ZnSe0.5Te0.5 is known to have an energy gap of 2.3 eV.

MnCdTe2 is a semiconductor with an energy gap of about 2.1 eV.